The accepted value for the band gap of TiSiRu2 is 0.24 eV. Consider SrTiN2, which has a band gap of around 1.63 eV. For SrTi(PO4)2, Eg = 3.6 eV. Barium titanium sulfide has a band gap of around 0.3 eV. The band gap of TiRh is 0 eV, as it is metallic. Titanium digermanide (TiGe2) has no band gap: it is a metal. Titanium ditelluride has no band gap: it is a metal. Cs2Sn0.5Ti0.5Br6 has a 1.82 eV band gap. Bismuth pyrotitanate is characterized by a band gap of 3.0 eV. For Sr0.97La0.03TiO3, Eg = 3.12 eV.